Reported measurements

Experiment gives Al0.998Fe0.002HO2 (Cmcm) a unit cell of a = 2.87 Å, b = 12.21 Å, c = 3.69 Å.

Experiments find that Ni2ScSbO6 (R3, powder, 20 K) has a unit cell of a = 5.16 Å, c = 14.01 Å.

Experiments find that Fe(PdSe)2 (Ibam, 295 K) has a unit cell of a = 5.96 Å, b = 10.58 Å, c = 5.08 Å.

Experiment gives Ba2CaReO6 (I4/m) a unit cell of a = 5.9 Å, c = 8.38 Å, 14.6 Å³ per atom.

Experiment gives Rb2Zr3OF12 (R-3m) a unit cell of a = 7.72 Å, c = 29.63 Å, 14.2 Å³ per atom.

Experiment gives C6H2NS (P-1, 150 K) a unit cell of 12.5 Å³ per atom.

Experiments find that C2H5O2N (P21/c, 304 K) has a unit cell of 7.7 Å³ per atom.

Experiment gives MnAlGe (P4/nmm) a unit cell of a = 3.91 Å.

Experiments find that U2H6C2O13 (P21/c, 296 K) has a unit cell of 12.3 Å³ per atom.

Experiments find that Ce2O2CN2 (P-3m1, powder) has a unit cell of a = 3.94 Å.

Experiment gives CsNa2BO3 (Pmmn) a unit cell of a = 6.26 Å, b = 5.8 Å, c = 5.6 Å.

Experiments find that Cs2TiBr6 (Fm-3m, nanostructure) has a unit cell of a = 10.72 Å.